CuInSnSe4
Band gap: 0.71 eV

NpSn3
Band gap: 0 eV

BaSn5
Band gap: 0 eV

tin selenohypodiphosphate
Band gap: 1.73 eV